It takes 2.29 eV to lift an electron across the gap of Li₂PdO₃.

The accepted value for the gap of Sr₁₈Ge₉O₅S₃₁ is 3.61 eV.

For strontium hafnium oxide (SrHfO₃), the gap is 6.1 eV.

Be0.6Zn0.4O ($E_g$ = 5.01 eV) is an insulator.

The gap is 1.5 eV in LaZnAsO, against 0.59 eV in Ba₂Mn₂Sb₂O.